## C7H7BBr2O4 (P-1, 293 K)
Lab-measured results
unit cell: 12.70 Å³ per atom

## LiFePO4 (Pnma)
Lab-measured results
unit cell: a = 10.086 Å, b = 5.939 Å, c = 4.787 Å, 10.24 Å³ per atom